Na6ZnS4 is a wide-gap material with a gap of 3.47 eV. CuPb13Sb7S24 (E_g = 1.44 eV) is a semiconductor. What is the gap of KSnAsS5? It is 2.11 eV. Take the gap of BiSBr to be 1.88 eV.